The bandgap in Sr2CuO3 amounts to 1.5 eV.

The bandgap of NdFeO3 (2.06 eV) is narrower than that of PbCO3 (4.4 eV).

What is the bandgap of TiOCl? It is 1.8 eV.

Lu0.5Nd0.5VO4's bandgap is 3.65 eV.

LaNbO4 has a bandgap of 4.35 eV.